GaSb is characterized by a band gap of about 0.7 eV. Ga1.4In0.6O3 ($E_g$ = 3.98 eV) is a wide-gap material. The valence and conduction bands of AgGaS2 are separated by 2.7 eV. Zn0.9Ga0.1N0.1O0.9 ($E_g$ = 2.82 eV) is a semiconductor. $E_g$(Zn0.07Ga0.93N0.93O0.07) = 2.89 eV. The band gap of Cu1.10Ga1.09Ge0.91S4 is about 2.49 eV. GaAs is a semiconductor. Its band gap is 1.42 eV. Ga2Mo2C is a metal, with no band gap. RuGa2 ($E_g$ = 0.42 eV) is a narrow-gap material. Take the band gap of Zn0.24Ga0.76N0.76O0.24 to be about 2.78 eV.